IrTe2 has an energy gap of 0 eV. It is a metal.

For MgZn3Te4, the energy gap is approximately 2.4 eV.

For PdSbTe, the energy gap is zero.

NbTe4 is a metallic conductor, and has no energy gap.